Laboratory data

- NiPdPtAu (Fm-3m): unit cell (experimental) a = 3.873 Å
- Mn2B3H8C6BrO6 (P21/c): unit cell (experimental) 12.93 Å³ per atom
- C8H8Cl2CoN2S2 (C2/c, 293 K): unit cell (experimental) 12.97 Å³ per atom
- Sc0.33Al0.67N (P63mc, 28 nm): unit cell (experimental) c = 4.9 Å
- NiPS3 (C2/m, powder, monoclinic layered): unit cell (experimental) a = 5.815 Å, b = 10.087 Å, c = 6.627 Å
- NbPd3 (I4/mmm): unit cell (experimental) a = 3.87 Å, c = 7.96 Å, 14.90 Å³ per atom
- Nb0.66Ti0.34N (Fm-3m, 10 nm): unit cell (experimental) a = 4.312 Å
- H6C3O (P21/c, 295 K): unit cell (experimental) 8.25 Å³ per atom
- TbCrO3 (Pnma, powder, 295 K): unit cell (experimental) a = 5.523 Å, b = 7.584 Å, c = 5.298 Å
- In1.008Pd2.704Cu0.288 (I4/mmm): unit cell (experimental) a = 4.126 Å, c = 7.288 Å
- SrCu2Ge2 (I4/mmm): unit cell (experimental) a = 4.28 Å, c = 10.31 Å
- ZnF2 (P42/mnm): unit cell (experimental) a = 4.703 Å, c = 3.134 Å, 11.55 Å³ per atom
- C12H8FN3 (P-1, 120 K): unit cell (experimental) 9.83 Å³ per atom
- Ba3FeS5 (Pnma): unit cell (experimental) a = 12.405 Å, b = 9.516 Å, c = 8.521 Å, 27.94 Å³ per atom
- RbTiBr3 (P63/mmc): unit cell (experimental) a = 7.527 Å, c = 6.316 Å
- Ba2CaOsO6 (Fm-3m, powder, B-site ordered cubic double perovskite, 280 K): unit cell (experimental) a = 8.362 Å